Experimental results

As measured, Eu2SiO4 (P21/c) is found to have a unit cell of b = 7.09 Å.
KPH2SO3 (Cm, 293 K) was studied experimentally, and its unit cell equals a = 6.55 Å, b = 6.32 Å, c = 5.89 Å.
As measured, Ba2MnTeO6 (Fm-3m) is found to have a unit cell of a = 8.23 Å, 13.9 Å³ per atom.
YIr (Pm-3m) was studied experimentally, and its unit cell equals a = 3.4 Å, 19.7 Å³ per atom.
As measured, Gd3Al5O12 (Ia-3d, powder, 295 K) is found to have a unit cell of a = 12.11 Å.
As measured, Co1.8Mn1.2Ga (F-43m) is found to have a unit cell of a = 5.78 Å.
As measured, Ca4PrB3O10 (Cm, 296 K) is found to have a unit cell of 13.1 Å³ per atom.
Tl3AsO4 (P63, 298 K) was studied experimentally, and its unit cell equals a = 8.53 Å, c = 5.24 Å.
As measured, Ba3Bi2TeO9 (P-3c1) is found to have a unit cell of a = 6.18 Å, c = 14.86 Å, 16.4 Å³ per atom.
As measured, Mo0.6Ta0.4S2 (P63/mmc) is found to have a unit cell of a = 3.23 Å, c = 12.13 Å.
Li2Ni(WO4)2 (P-1, powder) was studied experimentally, and its unit cell equals a = 4.9 Å, b = 5.6 Å, c = 5.84 Å.
As measured, Al0.716Ni0.9894Cu0.2946 (Pm-3m) is found to have a unit cell of a = 2.86 Å.
K5ThF9 (Cmc21) was studied experimentally, and its unit cell equals a = 7.85 Å, b = 12.84 Å, c = 10.79 Å, 18.1 Å³ per atom.
K(CoSe)2 (I4/mmm, powder) was studied experimentally, and its unit cell equals a = 3.87 Å.
As measured, SrHIO (Pnma, powder) is found to have a unit cell of a = 7.73 Å.
As measured, NdSeClO3 (Pnma) is found to have a unit cell of a = 11.15 Å, b = 5.35 Å, c = 13.57 Å.
NdClO (P4/nmm) was studied experimentally, and its unit cell equals a = 4.02 Å, c = 6.78 Å.
As measured, C8H8Cl2CuNO2 (P-1, 296 K) is found to have a unit cell of 11.2 Å³ per atom.
CuAgPO4 (Pbca) was studied experimentally, and its unit cell equals a = 5.7 Å, b = 7.5 Å, c = 15.75 Å, 12.0 Å³ per atom.
BaMg2 (P63/mmc) was studied experimentally, and its unit cell equals a = 6.68 Å, c = 10.61 Å, 34.2 Å³ per atom.
Ca5(PO4)3OH (P63/m, powder, hexagonal apatite) was studied experimentally, and its unit cell equals a = 9.42 Å, c = 6.89 Å.
Mo0.818Zr0.034B2 (P6/mmm) was studied experimentally, and its unit cell equals a = 3.05 Å, c = 3.16 Å.
K4ZnAs2 (R-3m, 293 K) was studied experimentally, and its unit cell equals a = 5.75 Å, c = 26.87 Å.
As measured, Mg3BN3 (P63/mmc) is found to have a unit cell of a = 3.54 Å, c = 16.04 Å, 12.5 Å³ per atom.
As measured, Ta2V3.1Si0.9 (P63/mmc) is found to have a unit cell of a = 5.01 Å, c = 8.26 Å.
V2GeC (P63/mmc, powder) was studied experimentally, and its unit cell equals a = 3 Å.
Sr2IrO4 (I41/acd, powder, tetragonal layered perovskite, K2NiF4-derived, 298 K) was studied experimentally, and its unit cell equals a = 5.5 Å, c = 25.78 Å.
C2H6Cl2SSe (P21, 100 K) was studied experimentally, and its unit cell equals a = 6.34 Å, b = 6.7 Å, c = 7.98 Å.
NaGdS2 (R-3m, 304 K) was studied experimentally, and its unit cell equals a = 4.01 Å, c = 19.88 Å, 23.1 Å³ per atom.
Na2LiN (P6/mmm) was studied experimentally, and its unit cell equals a = 4 Å, c = 4.2 Å, 14.5 Å³ per atom.
As measured, LaSb2Au (P4/nmm) is found to have a unit cell of a = 4.44 Å, c = 10.43 Å, 25.7 Å³ per atom.
CrSeS (P-3m1) was studied experimentally, and its unit cell equals c = 5.78 Å.